How wide is the band gap in CaSnO3? It's 4.4 eV.

The band gap in AgCNO amounts to about 4.0 eV.

How wide is the band gap in RbZn2BO3Cl2? It's 6.26 eV.

The valence and conduction bands of AgAl0.2Ga0.8O2 are separated by approximately 2.31 eV.

How wide is the band gap in Be2SiO4? It's 8.5 eV.

Another example is TiOCl, with a band gap of 1.8 eV.

Take the band gap of Ba2ZrTiO6 to be approximately 3.3 eV.

What is the band gap of Ce2TeO2? It is about 2.1 eV.

It takes around 1.9 eV to lift an electron across the band gap of NdZnAsO.

Pb5Ge3O11 is a wide-gap material with a band gap of approximately 3.2 eV.